Cs₂CdGe₃Se₈
Band-gap energy: 2.49 eV

CsSnCl2.7Br0.3
Band-gap energy: 2.71 eV